Nb3Au
Band gap: 0 eV

Au
Band gap: 0 eV

Au5Sn
Band gap: 0 eV

PrAu2Si2
Band gap: 0 eV

Cu3Au
Band gap: 0 eV

Cs2Au2I6
Band gap: 1.31 eV